Cs2NaLu0.995Ce0.005Br6 possesses a band gap of about 6.46 eV.

The band gap of LuRuB2 is 0 eV, as it is metallic.

The band gap of lutecium is 0 eV, as it is metallic.

LuCo2 is a metal ($E_g$ = 0 eV).

Lu2O2Bi is metallic, so its band gap is 0 eV.

LiLa3GeS7 has a band gap of 3.02 eV.